What is the band gap of TlSbSe2? It is approximately 0.82 eV. Take the band gap of Tl2Sn(AsSe3)2 to be approximately 1.08 eV. Tl2SnTe5 has a 0.25 eV band gap. TlMo6S8 is a metal, with no band gap. Tl2TeBr6 is characterized by a band gap of about 2.06 eV. Tl2Mo6Se6 has no band gap: it is a metal. $E_g$(Tl2GeSe3) = 1.7 eV. TlI is a semiconductor whose band gap is around 2.8 eV. Tl3TaS4 has a 2.6 eV band gap. Tl5Te3 is a metallic conductor, and has no band gap.